The conduction band of Yb(MnSb)2 lies 0.4 eV above its valence band. The energy gap is 1.6 eV in Ag5SbS4, against 0.4 eV in IrAsSb. LaSbSe2O's energy gap is 1.0 eV. TaSb2 is a metallic conductor, and has no energy gap. AgSbS2 is a semiconductor whose energy gap is 1.72 eV.